{"formula": "TaSe2 (P63/mmc, powder, 3 K): Lattice constant c (one layer) of TaSe2 after the change from 2H to octahedral 1T, at 3 K (absolute value; the layer spacing is smaller than in 2H, which has c = 12.6524 A for two layers in the same study)", "source": "lab-measured", "value [A]": 6.2563}
{"formula": "GaN (P63mc): In-plane lattice constant a of GaN with trace Ni (the same at 2.7e17 and 2.9e18 per cm3, under 0.01% of Ga sites), practically unchanged from 3.18873 A in undoped GaN", "source": "lab-measured", "value [A]": 3.1888}
{"formula": "P2W (C2/m, Cmc21 setting): Lattice constant b of the orthorhombic Cmc21 polymorph (beta-WP2), the alternative to monoclinic C2/m alpha-WP2; absolute value in the standard Cmc21 setting, not a difference", "source": "lab-measured", "value [A]": 11.16}
{"formula": "Ba2N (R-3m, powder, 295 K): Lattice constant c (hexagonal axes) of R-3m Ba2N under a pressure of 1.0 GPa at room temperature (the value itself, not a change)", "source": "lab-measured", "value [A]": 22.079}
{"formula": "P (R-3m, 298 K): P-P bond length within a layer of A7 phosphorus under 9.72 GPa of hydrostatic pressure at 298 K (down from 2.292 A at 6.05 GPa)", "source": "lab-measured", "value [A]": 2.268}
{"formula": "Co (Fm-3m, film, (001) face): Spacing between the first and second atomic layers at the bare (001) surface of a strained fcc Co film on Cu(001); the deep layers of the same film are 1.73 A apart, so the top spacing is slightly contracted", "source": "lab-measured", "value [A]": 1.72}
{"formula": "Mg2SiO4 (Pnma): Cubic lattice constant a of the spinel phase (ringwoodite, Fd-3m) of Mg2SiO4, recovered to ambient conditions", "source": "lab-measured", "value [A]": 8.0709}
{"formula": "W (Im-3m, surface, (100) face, bcc): lateral displacement of top-layer W along <11> surface directions, clean (1x1)", "source": "lab-measured", "value [A]": 0.16}
{"formula": "C22H14 (P-1, powder): Lattice constant c (longest axis) of pentacene at 9.07 GPa hydrostatic pressure, down from 14.615 A at ambient pressure", "source": "lab-measured", "value [A]": 13.585}
{"formula": "BaS (Fm-3m, powder): Cubic lattice constant of CsCl-type (Pm-3m, one formula unit per cell) BaS at about 6 GPa, near the transition from rocksalt: 3.69 A, against 6.16 A for rocksalt BaS (four formula units per cell) at 5 GPa and 6.39 A at ambient pressure", "source": "lab-measured", "value [A]": 3.69}
{"formula": "LaRhO3 (Pnma, film, 12 nm): In-plane pseudocubic lattice parameter with 50% of La replaced by Sr, in a film relaxed on LaAlO3; down from 3.91 A in undoped LaRhO3", "source": "lab-measured", "value [A]": 3.89}
{"formula": "C15H7Cl2N4O2 (P21/c): Interplanar distance between neighbouring DDQ radical-anion dimers along the stack at a hydrostatic pressure of 2.55 GPa (the distance itself, not its change); compression shortens it to this value", "source": "lab-measured", "value [A]": 2.9}